Table 3. Energy gap of some solids
Material	Eg (eV)
PrFeO3	1.99
PrZnAsO	1.9
Pr2O3	3.8
PrCrO3	3.2
PrCu2Si2	0
Pr2Rh3Ge5	0
PtTh	0
NdPt3Si	0
UPt2Ge2	0
SrPt2	0